- GePd (Pnma, film): Work function of a clean polycrystalline PdGe film minus that of the Cu reference in the same study (positive means PdGe is higher); no single face: value (experimental) 0.26 eV
- ZnGeP2 (I-42d, film): Optical absorption threshold (photon energy where absorption reaches 1e4 cm-1) of Zn/Ge-disordered (zinc-blende type) ZnGeP2 films, for the least Ge-rich films, against 2.2 eV expected for fully ordered chalcopyrite. This is the energy itself, not a shift. The films are somewhat Ge-rich and P-poor with thin amorphous layers, and the threshold falls to 0.8 eV with more excess Ge: value (experimental) 1.3 eV
- BaClF (P4/nmm): Photon energy of the lowest absorption band that dilute oxygen adds inside the band gap of BaFCl, from O2- on an F site paired with a Cl vacancy (one rounded value quoted for both BaFCl and BaFBr): value (experimental) 5 eV
- BaTiO3 (Amm2, in the basal plane): Band gap of the tetragonal P4mm phase (the phase just above orthorhombic Amm2) at room temperature, light polarized perpendicular to the polar axis; the gap itself, not a shift, estimated indirectly from an exponential absorption edge: value (experimental) 3.27 eV
- Pb (Fm-3m, film, (111) face, 110 K): Largest change in work function, up or down in an even-odd oscillation, when one atomic layer is added to (111)-oriented Pb islands up to about 10 layers thick on Si(111); upper end of the reported 0.05-0.08 eV range: value (experimental) 0.08 eV
- SiC (P63mc, 4-layer polytype): Approximate photon energy of the zero-phonon luminescence lines that dilute hydrogen adds just below the band gap of 4H-SiC; long attributed to H on a vacant Si site, an assignment that this source's calculations dispute; H amount not given: value (experimental) 3.15 eV
- InN (P63mc, film, (11-20) face): Approximate depth of the Fermi level below the conduction band minimum (positive means inside the gap) at the clean, stoichiometric cleaved (11-20) face of InN, which has defect states at steps. There is no surface electron accumulation: value (experimental) 0.3 eV
- Cd(InS2)2 (Fd-3m, film): Cd vacancy level in CdIn2S4: energy of the room-temperature photoluminescence band assigned to an electron falling from the conduction band to the Cd-vacancy level (optical depth below the conduction band; assignment follows earlier work): value (experimental) 1.4 eV
- InSe (R3m): Upper end of the range of band gaps, 1.23 to 1.42 eV, of In-rich GaxIn1-xSe crystals, in which Ga replaces In up to the miscibility limit x = 0.2; the gap widens with Ga (the gap itself, not a shift): value (experimental) 1.42 eV
- Al2O3 (R-3c): Threshold photon energy for charge transfer from the oxygen valence band to dilute Ti4+ on an Al site in sapphire (making Ti3+ and a hole), i.e. the optical position of the Ti3+/Ti4+ level above the valence-band top: value (experimental) 4.17 eV
- In2O3 (Ia-3, film): Approximate height of the empty Mo 4d donor level, resonant in the conduction band, above the Fermi level of degenerately Mo-doped In2O3 (a few 1e20 Mo per cm3); positive is above the Fermi level: value (experimental) 2.3 eV
- BaSnO3 (Pm-3m, polycrystal): Band gap reached when Er replaces Ba in Ba1-xErxSnO3 ceramics (series of nominal x = 0, 0.05, 0.10, 0.15, 0.20): it widens from 3.2 eV to 3.3 eV, a rise of about 0.1 eV reported as the same for all the doped samples: value (experimental) 3.3 eV
- SiC (P63mc, 4-layer polytype): Depth of the acceptor-like deep level of iridium in 4H-SiC below the conduction band edge (Ec minus level energy, positive means below Ec), for trace Ir from the decay of implanted radioactive 188Pt: value (experimental) 0.82 eV